The band gap is 3.75 eV for Sr₂CaTeO₆, 2.02 eV for Ni0.5Zn0.5Fe2O4, 2.88 eV for PbBi₂Nb₂O₉, 3.59 eV for CdMoTeO₆, 2.85 eV for Ag₂Mo₃Te₃O₁₆ and 4.28 eV for MgTa₂O₆.